The energy gap of NpAl₂ is 0 eV, as it is metallic.

For AuAl, the energy gap is zero.

MnAl₆ is metallic, so its energy gap is 0 eV.

Nb₃Al₂N has no energy gap: it is a metal.

What is the energy gap of SrAlSi? It has none, as it is a metal.

CaAl₂S₄ is a wide-gap material whose energy gap is about 4.63 eV.